Reported measurements

compound, source, value [Sn fraction x of the six-fold Pb site]
"Pb3O4 (P42/mbc, powder): Sn content x in Pb2(Pb1-xSnx)O4 at and above which the structure at ambient conditions is lowered from the tetragonal P42/mbc of pure Pb3O4 to its orthorhombic subgroup Pbam (x = 0.3 is one Pb atom in 10 replaced). It is the upper edge of a miscibility gap reported for 0 < x < 0.3, not a continuous transition", experimental, 0.3